Bandgap
- Mg(ScS₂)₂: 3.0 eV
- MgYb₂S₄: 2.5 eV
- Zn₃(PS₄)₂: 3.3 eV
- CdS (wurtzite): 2.42 eV
- gallium monosulfide (GaS): 2.5 eV
- InCuSeS: 1.2 eV
- Cd₄SiS₆: 2.75 eV
- NaInS₂: 2.3 eV
- GaNb₄S₈: 0.13 eV
- Ga₄Pb₄GeS₁₂: 2.35 eV